Hg2GeSe4 possesses a bandgap of 1.17 eV.

What is the bandgap of Cu1.95Zn1.00Ge0.37Si0.64Se4? It is around 1.78 eV.

What is the bandgap of Tl4PbSe3? It is 0.34 eV.

How wide is the bandgap in SnS1.74Se0.26? It's about 1.92 eV.

The valence and conduction bands of ZrSSe are separated by 1.46 eV.

Take the bandgap of CuSeO3 to be about 3.9 eV.